- MgTiO3 (R-3, powder, 295 K): Pressure slope of the Raman mode at 281 cm-1 (Mg translation, assigned Ag by the authors), linear fit from 0 to 12 GPa; positive means the frequency rises on compression: value (lab-measured) 1.558 cm-1/GPa
- HfS3 (P21/m, monoclinic P2_1/m, 300 K): Ag mode at 132 cm-1: value (lab-measured) 1.92 cm-1/GPa
- InN (P63mc, film, 295 K): Linear hydrostatic pressure coefficient dω/dP of the E2(low) Raman mode (88 cm-1 at zero pressure) of wurtzite InN at room temperature; negative means the mode softens under compression: value (lab-measured) -0.35 cm-1/GPa
- CaF2 (Fm-3m, powder, 295 K): Pressure coefficient of the T2g Raman mode's wavenumber (322.5 cm-1 at 0.5 GPa), linear fit over 0.5 to 7.5 GPa of hydrostatic pressure at room temperature; positive means it stiffens on compression: value (lab-measured) 7.21 cm-1/GPa
- SbPO4 (P21/m, powder, monoclinic layered, 300 K): Ag (nu1) mode at 937 cm-1: value (lab-measured) 6 cm-1/GPa
- In2Se3 (R3m, powder, 295 K): Linear hydrostatic pressure coefficient dω/dP (positive = stiffens) of the E Raman mode at 158.7 cm-1 in R3m α-In2Se3, up to about 0.9 GPa at room temperature: value (lab-measured) 2.98 cm-1/GPa
- CuWO4 (P-1): pressure coefficient of the highest Raman mode (Ag, 905.9 cm-1): value (lab-measured) 3.54 cm-1/GPa
- Al2CdS4 (I-4): Initial slope with hydrostatic pressure of the strongest Raman mode of CdAl2S4 (A symmetry, 214.0 cm-1 at zero pressure); positive means the mode stiffens on compression: value (lab-measured) 6.7 cm-1/GPa